The band gap in Cs2SnCl2.68Br3.32 amounts to 3.55 eV. The valence and conduction bands of CsHgBr3 are separated by 3.0 eV. CsCdDySe3 has a wider band gap (2.57 eV) than Cs3Bi (0.5 eV).